| Material | Band gap (eV) |
|---|---|
| ZnGa₆Pb₅S₁₅ | 2.32 |
| Ca₃PbN | 0 |
| Rb₄Pb(PSe₄)₂ | 2.22 |
| PbHg₃Ti₄O₁₂ | 2.12 |